The band gap of copper ditelluride is 0 eV, as it is metallic. Samarium(III) telluride (Sm₂Te₃) is a semiconductor. Its band gap is 0.7 eV. Another example is NaSbTe₂, with a band gap of 0.47 eV. With a band gap of about 0.06 eV, silver(I) telluride (Ag₂Te) is a narrow-gap material. It takes about 2.12 eV to lift an electron across the band gap of CsZnLaTe₃. Tl₄PbTe₃ is known to have a band gap of 0.19 eV.